Band gap
- YHg₃: 0 eV
- TeY: 0 eV